GaP0.5As0.5's band gap is 2.03 eV.

Ga₄Fe₃ is a metal (Eg = 0 eV).

What is the band gap of CeFe₄P₁₂? It is 0.13 eV.

For CeFe₉Si₄, the band gap is zero.

The accepted value for the band gap of calcium ferrite (CaFe₂O₄) is 1.9 eV.

The band gap is 1.83 eV in CaFeSeO (Pnma), against 1.6 eV in KBiFe₂O₅.

Dy(FeGe)₂ has a band gap of 0 eV. It is a metal.

CaCsFe₄As₄ has a band gap of 0 eV. It is a metal.

For BaFe₂Se₃, the band gap is 0.25 eV.